K3Ta3Si2O13 has a band gap of 4.1 eV. For Hg3TaF6, the band gap is zero. Ti0.2Ta0.8S2 is a metallic conductor, and has no band gap. Take the band gap of La3TaO7 to be 4.6 eV. Ta7Fe3B8 is a metallic conductor, and has no band gap. Going from CsTaWO6 to gallium tantalate (GaTaO4), the band gap rises from 3.5 eV to 4.61 eV. The accepted value for the band gap of K2SrTa2O7 is 3.8 eV. Hg2Ta2O7 is characterized by a band gap of 1.8 eV. The band gap of bismuth tantalate is about 2.7 eV.